Forbidden gap
- Ni3Ga: 0 eV
- Ge0.969Ga0.026Mo0.005O2: 4.6 eV
- GaF3: 9.8 eV
- Ga0.995B0.005Se: 1.96 eV
- TiGa3: 0 eV
- In0.7Ga0.3As: 0.58 eV
- Ga2Se1.2Te1.8: 1.3 eV
- Ga1.04In0.96P2: 1.9 eV
- Lu3Ga5O12: 5.53 eV
- CdGa4Sb4Te: 0.8 eV